Tb4O4Se3 (Eg = 1.38 eV) is a semiconductor. Terbium dioxide is a semiconductor. Its band gap is approximately 2.0 eV.